Cs₃ZnI₅
Band gap: 4.33 eV

Ca(ZnSb)₂
Band gap: 0.26 eV